Laboratory data

According to lab measurements, Th7Co3 (P63mc, from susceptibility, heat capacity and resistivity) has a superconducting temperature of 1.8 K.

According to lab measurements, Nb3In (Pm-3n) has a superconducting temperature of 9.2 K.

In the laboratory, Nb2PdS5 (C2/m, by heat capacity, on a polycrystal) shows a superconducting temperature of 6 K.

According to lab measurements, LaC2 (I4/mmm) has a superconducting temperature of 1.6 K.